Er2Al3Si2 is a metal (E_g = 0 eV). Tl4SiSe4 (E_g = 1.7 eV) is a semiconductor. Consider SiBiTe3, which has a band gap of around 0.25 eV. GdSi2 is a metal, with no band gap. Fe2SiS4 has a 1.54 eV band gap. Cu2SiS3 exhibits a band gap of about 2.56 eV.